{"formula": "Cd (P63/mmc, in the basal plane, 273 K)", "source": "experimental", "resistivity [μΩ cm]": 6.35}
{"formula": "FeGe2 (I4/mcm, along c, 295 K)", "source": "experimental", "resistivity [μΩ cm]": 140}
{"formula": "PrFe4As12 (Im-3, filled skutterudite, LaFe4P12 type, 300 K)", "source": "experimental", "resistivity [μΩ cm]": 300}
{"formula": "Ti4Co2O (Fd-3m, 300 K)", "source": "experimental", "resistivity [μΩ cm]": 70}
{"formula": "In3Ir (P42/mnm, polycrystal, 290 K)", "source": "experimental", "resistivity [μΩ cm]": 700}
{"formula": "SrNbO3 (Pm-3m, film, 295 K)", "source": "experimental", "resistivity [μΩ cm]": 38}
{"formula": "ZrB2 (P6/mmm, polycrystal, 99% dense, 298 K)", "source": "experimental", "resistivity [μΩ cm]": 6.36}
{"formula": "BaCo2As2 (I4/mmm, in the basal plane, 295 K)", "source": "experimental", "resistivity [μΩ cm]": 70}
{"formula": "PdTe2 (P-3m1, ceramic, CdI2 type, 300 K)", "source": "experimental", "resistivity [μΩ cm]": 60}
{"formula": "TiSi2 (Cmcm, film, 295 K)", "source": "experimental", "resistivity [μΩ cm]": 60}
{"formula": "SmPt3Si (P4mm, polycrystal, 295 K)", "source": "experimental", "resistivity [μΩ cm]": 98.7}
{"formula": "TaB2 (P6/mmm, 295 K)", "source": "experimental", "resistivity [μΩ cm]": 14}
{"formula": "HfC (Fm-3m, 295 K)", "source": "experimental", "resistivity [μΩ cm]": 37}
{"formula": "Ba2Y(CuO2)4 (Cmmm, along a, 300 K)", "source": "experimental", "resistivity [μΩ cm]": 130}
{"formula": "CePtAl3 (I4mm, along c, 300 K)", "source": "experimental", "resistivity [μΩ cm]": 84.1}
{"formula": "Ti0.61Mg0.39N (Fm-3m, 40 nm, rocksalt solid solution, 300 K)", "source": "experimental", "resistivity [μΩ cm]": 203}
{"formula": "Na(SnAs)2 (R-3m, in the basal plane, 295 K)", "source": "experimental", "resistivity [μΩ cm]": 290}
{"formula": "U2SnRh2 (P4/mbm, along c, 300 K)", "source": "experimental", "resistivity [μΩ cm]": 127}
{"formula": "SrFeO3 (Pm-3m, film, 25 nm, 295 K)", "source": "experimental", "resistivity [μΩ cm]": 1000}
{"formula": "Fe4N (Pm-3m, film, 55 nm, 300 K)", "source": "experimental", "resistivity [μΩ cm]": 110}
{"formula": "PtCoO2 (R-3m, delafossite, in the basal plane, 295 K)", "source": "experimental", "resistivity [μΩ cm]": 2.1}
{"formula": "CoPdO2 (R-3m, along c, 300 K)", "source": "experimental", "resistivity [μΩ cm]": 1070}
{"formula": "Ir (Fm-3m, film, 295 K)", "source": "experimental", "resistivity [μΩ cm]": 5.2}
{"formula": "MnAlGe (P4/nmm, in the basal plane, 300 K)", "source": "experimental", "resistivity [μΩ cm]": 148}
{"formula": "Dy (P63/mmc, polycrystal, 295 K)", "source": "experimental", "resistivity [μΩ cm]": 92.6}
{"formula": "TaTe2 (C2/m, along b, 300 K)", "source": "experimental", "resistivity [μΩ cm]": 207.5}
{"formula": "AuAl2 (Fm-3m, 295 K)", "source": "experimental", "resistivity [μΩ cm]": 8}
{"formula": "Ta7Fe3B8 (P6/mmm, polycrystal, 300 K)", "source": "experimental", "resistivity [μΩ cm]": 55}
{"formula": "Sn4As3 (R-3m, in the basal plane, 300 K)", "source": "experimental", "resistivity [μΩ cm]": 34}
{"formula": "Cr3C2 (Pnma, 295 K)", "source": "experimental", "resistivity [μΩ cm]": 75}
{"formula": "U3Sb4Rh3 (I-43d, 300 K)", "source": "experimental", "resistivity [μΩ cm]": 620}
{"formula": "Nb (Im-3m, 300 K)", "source": "experimental", "resistivity [μΩ cm]": 14}